Table 7. Band gap of some solids
Material	$E_g$ (eV)
InSbSe₃	1.1
Ba2As1.25Sb0.75S5	1.82
SrPt₂Sb₂	0
PdSb₂	0
Cs3Sb0.48Bi1.52Cl9	2.88
PtSb	0
Ba₄In₈Sb₁₆	0.1
LaSb₂	0
Sb2Se1.5Te1.5	0.09
Al0.4Ga0.6Sb	1.16